Sc3NiC4 is a metallic conductor, and has no band gap. C14H14N2O2's band gap is 2.5 eV.